The bandgap in strontium yttrium oxide (SrY2O4) amounts to 6.1 eV. Another example is strontium magnesium tungstate (Sr2MgWO6), with a bandgap of 3.6 eV. SrNi2P2 is a metal, with no bandgap. For strontium bromoiodide, Eg = 5.7 eV.